[experimental] CeSn2Pt2 (P4/nmm): unit cell = a = 4.58 Å, c = 10.38 Å, 21.8 Å³ per atom
[experimental] LaSrFeO4 (I4/mmm, K2NiF4-type tetragonal, 300 K): unit cell = a = 3.87 Å, c = 12.71 Å
[experimental] TiC0.9N0.1 (Fm-3m, 298 K): unit cell = a = 4.31 Å
[experimental] Ti0.84Nb0.16O0.0018 (Cmcm): unit cell = a = 3.1 Å, b = 4.93 Å, c = 4.66 Å
[experimental] NbFeGa (P63/mmc): unit cell = a = 4.97 Å
[experimental] BaZnO2 (P3121): unit cell = a = 5.93 Å, c = 6.71 Å, 17.0 Å³ per atom
[experimental] RbAgN2O6 (P21/c): unit cell = 14.7 Å³ per atom
[experimental] PH6C3N2O4 (P21/c, 293 K): unit cell = 9.9 Å³ per atom
[experimental] Sr3MnN3 (P63/m): unit cell = c = 5.3 Å
[experimental] CsAuCl3 (I4/mmm): unit cell = a = 7.49 Å, c = 10.87 Å, 30.5 Å³ per atom
[experimental] Ca0.9Mg0.1CrSi4O10 (P4/ncc): unit cell = a = 7.37 Å, c = 15.1 Å
[experimental] AlCuSe2 (I-42d): unit cell = a = 5.61 Å
[experimental] Tl9CeTe6 (I4/m, powder, 295 K): unit cell = a = 8.9 Å, c = 13.13 Å
[experimental] DyCu3(OH)6Cl3 (P-3m1, powder, trigonal kagome layered, 300 K): unit cell = a = 6.77 Å, c = 5.61 Å
[experimental] NaVSi2O6 (C2/c): unit cell = 10.7 Å³ per atom
[experimental] GaH3C2NCl3 (Pnma, 173 K): unit cell = a = 9.18 Å, b = 7.51 Å, c = 10.86 Å, 18.7 Å³ per atom